Going from Zn0.9Ga0.1N0.1O0.9 to Ba2Si5N8, the band gap rises from 2.82 eV to 4.43 eV.

Eg(NH4Zn2BO3Cl2) = 6.53 eV.

The valence and conduction bands of BaMg3SiN4 are separated by approximately 4.0 eV.